The valence and conduction bands of Sb2PbO6 are separated by approximately 3.54 eV.

SbSBr is characterized by a bandgap of 2.22 eV.